Band gap
- As2Se3: 2.1 eV
- SrNi5As3: 0 eV
- SmZnAsO: 1.9 eV
- Au2Pb: 0 eV
- CeAu2Si2: 0 eV
- K2Au2SnS4: 2.78 eV